For YNbO4, the band gap is 4.4 eV. For Nb2Be17, the band gap is zero. LiNb0.11Ta0.89O3 (E_g = 4.01 eV) is a wide-gap material. Nb5Si3 is metallic, so its band gap is 0 eV. The band gap of Zr0.25Nb0.75 is 0 eV, as it is metallic. The band gap of NbBr5 is 2.0 eV.